Measured properties

Experiments find that KAg5S3 (P-62c, 296 K) has a unit cell of a = 13.22 Å, c = 7.95 Å, 22.3 Å³ per atom.
Experiment gives C2H3O2N (P-1, 150 K) a unit cell of 9.1 Å³ per atom.
Experiments find that CsFeP2H3CO10 (P21/c, 295 K) has a unit cell of 12.9 Å³ per atom.
Experiments find that Ca2MgWO6 (P21/c, powder) has a unit cell of a = 5.43 Å, b = 5.55 Å.
Experiments find that Li2Co(SO4)2 (P21/c, powder) has a unit cell of a = 4.98 Å, b = 8.11 Å, c = 8.78 Å.
Experiments find that La0.96Y1.04H4 (Fm-3m) has a unit cell of a = 5.47 Å.
Experiment gives ThRhGe (Pnma, powder, TiNiSi-type orthorhombic, 300 K) a unit cell of a = 7.29 Å, b = 4.39 Å, c = 7.63 Å.
Experiments find that MnB (Pnma, 300 K) has a unit cell of a = 5.56 Å, b = 2.98 Å, c = 4.15 Å, 8.6 Å³ per atom.